How wide is the gap in Ag2PbGeS4? It's approximately 1.68 eV.

ZnAg is a metal (Eg = 0 eV).

For silver(I) telluride (Ag2Te), the gap is 0.06 eV.

ErAgGe is metallic, so its gap is 0 eV.

AgPbBiTe3 is a narrow-gap material with a gap of approximately 0.28 eV.

K2Ag2SnS4's gap is 2.66 eV.